## MnPbS2O8 (P43212)
Experimental results
unit cell: a = 6.75 Å, c = 13.764 Å, 13.06 Å³ per atom

## NbFeTe2 (P21/c, monoclinic HT phase)
Experimental results
unit cell: a = 7.282 Å, b = 6.301 Å, c = 7.98 Å

## SiO2 (P3121)
Experimental results
unit cell: a = 4.921 Å, c = 5.416 Å, 12.62 Å³ per atom

## Ti0.666Zr0.334O2 (Pbcn)
Experimental results
unit cell: a = 4.711 Å, b = 5.494 Å, c = 4.996 Å

## TiAl2O5 (Cmcm)
Experimental results
unit cell: a = 3.593 Å, b = 9.436 Å, c = 9.643 Å

## PbCl2 (Pnma)
Experimental results
unit cell: a = 7.608 Å, b = 4.525 Å, c = 9.03 Å

## NdS (Fm-3m)
Experimental results
unit cell: a = 5.69 Å

## BPd3 (Pnma)
Experimental results
unit cell: a = 5.46 Å, b = 7.56 Å, c = 4.842 Å, 12.49 Å³ per atom

## Hg3Te2I2 (C2/c)
Experimental results
unit cell: 34.77 Å³ per atom

## RbV3O8 (P21/m, 110 K)
Experimental results
unit cell: c = 7.818 Å

## KSO4 (P-1)
Experimental results
unit cell: 14.60 Å³ per atom

## Ti2ReB2 (P4/mbm)
Experimental results
unit cell: a = 5.898 Å, c = 3.189 Å, 11.09 Å³ per atom

## Co2.5Al0.5O4 (Fd-3m)
Experimental results
unit cell: a = 8.09 Å

## GeH4 (P212121, powder, 5 K)
Experimental results
unit cell: b = 7.356 Å

## NH15CoC2O11S (P-1, 293 K)
Experimental results
unit cell: 8.56 Å³ per atom

## PdSb (P63/mmc)
Experimental results
unit cell: a = 4.076 Å

## Zn0.7192Fe0.2808S (P63mc)
Experimental results
unit cell: a = 3.837 Å, c = 6.282 Å

## Mn2PtIn (I-4m2, powder, inverse tetragonal Heusler)
Experimental results
unit cell: a = 4.32 Å, c = 6.77 Å

## C7F4IN (Pna21, 180 K)
Experimental results
unit cell: a = 15.252 Å, b = 8.516 Å, c = 6.182 Å

## Cu60Pd40 (Fm-3m, disordered fcc, Cu type)
Experimental results
unit cell: a = 3.739 Å

## C24H30N2O2S2 (P21/c, 173 K)
Experimental results
unit cell: a = 19.297 Å, b = 8.242 Å, c = 15.657 Å

## CuSiH2O4 (R-3)
Experimental results
unit cell: a = 14.597 Å, c = 7.796 Å, 9.99 Å³ per atom

## TbH14C2S3NO14 (P-1, 296 K)
Experimental results
unit cell: 10.67 Å³ per atom

## SnS0.34Se1.66 (P-3m1)
Experimental results
unit cell: c = 6.08 Å

## PbBi2Te4 (R-3m, powder)
Experimental results
unit cell: a = 4.438 Å, c = 41.775 Å

## NaSiBO4 (P63)
Experimental results
unit cell: a = 8.035 Å, c = 7.703 Å, 10.25 Å³ per atom

## ThSiAu (P-6m2)
Experimental results
unit cell: a = 4.26 Å, c = 4.164 Å, 21.81 Å³ per atom

## Na2PS3 (C2/m, 298 K)
Experimental results
unit cell: a = 6.761 Å, b = 11.233 Å, c = 7.549 Å

## C3H5O2N11 (P-1, 173 K)
Experimental results
unit cell: 10.11 Å³ per atom

## H8C4SeS2N6O5 (Pc, 120 K)
Experimental results
unit cell: 11.40 Å³ per atom

## TbZn (Pm-3m)
Experimental results
unit cell: a = 3.566 Å, 22.67 Å³ per atom

## EuRu4P12 (Im-3)
Experimental results
unit cell: a = 8.041 Å